B (β-rhombohedral) is known to have a bandgap of 1.56 eV.

CeRu3B2 is a metallic conductor, and has no bandgap.

B2Ir3La has a bandgap of 0 eV. It is a metal.

Yttrium diboride (YB2) has a bandgap of 0 eV. It is a metal.

BN (hexagonal)'s bandgap is 5.96 eV.

Dinickel boride (Ni2B) has no bandgap: it is a metal.

For W5SiB2, the bandgap is zero.

Barium borate (E_g = 6.2 eV) is an insulator.

For Ga0.997B0.003Se, E_g = 1.96 eV.

It takes about 3.3 eV to lift an electron across the bandgap of boron thiophosphate (BPS4).